The energy gap of Rb2SnBr3Cl3 is 3.14 eV. CsPbBr1.2Cl1.8 is a semiconductor with an energy gap of 2.65 eV. CsCu2Br3 is known to have an energy gap of around 3.89 eV. The valence and conduction bands of CsSnCl2.7Br0.3 are separated by 2.71 eV.